| Crystal | E_g (eV) |
|---|---|
| CuGa0.95In0.05S2 | 2.41 |
| C3H7NO2S | 4.68 |